Nb₃Tl is a metal (Eg = 0 eV). Ti₇₀Nb₃₀ is a metal (Eg = 0 eV). NbN has no forbidden gap: it is a metal. What is the forbidden gap of GaNb₄Se₈? It is about 0.12 eV. Zr0.75Nb0.25B2 is a metal (Eg = 0 eV). The forbidden gap of Ba₅Nb₄O₁₅ is 3.8 eV. Nb₂AsC is a metal (Eg = 0 eV). NbPS is a metallic conductor, and has no forbidden gap. NbRh has no forbidden gap: it is a metal. HfNb is a metal, with no forbidden gap.